| Compound | E_g (eV) |
|---|---|
| Sr18Ge9O5S31 | 3.61 |
| vanadium tetrasulphide | 1.0 |
| Ag3SI (β) | 1.11 |
| HgSb4S8 | 1.68 |
| Y4Si3S12 | 2.5 |
| mercury(II) sulfate (HgSO4) | 4.13 |
| cuprous thiocyanate | 3.5 |
| Tl2GeS3 | 2.3 |
| AsSBr | 2.5 |
| MgMo6S8 | 0 |